Nd2Hf2O7 possesses a bandgap of 5.0 eV. B4NdRh4 is a metal (E_g = 0 eV).